OsBe₂ is a metallic conductor, and has no band gap. For ZrBe₁₃, the band gap is zero. The conduction band of Cd0.95Be0.05Te lies 1.64 eV above its valence band. The band gap of Ta₃Be₂ is 0 eV, as it is metallic. How wide is the band gap in Cd0.99Be0.01Te? It's approximately 1.53 eV. BaTa₂O₆ is a wide-gap material. Its band gap is 4.1 eV.